The valence and conduction bands of Hg3In2Te6 are separated by 0.72 eV. The band gap is 2.0 eV in Te2V2O9, against 0.86 eV in TlInTe2. Te3Cl2 possesses a band gap of 1.52 eV.